| Compound | Band gap (eV) |
|---|---|
| strontium gallium sulfide | 4.4 |
| HgGaInS4 | 2.41 |
| Ga2Se0.6Te2.4 | 1.2 |
| Ga3Zr | 0 |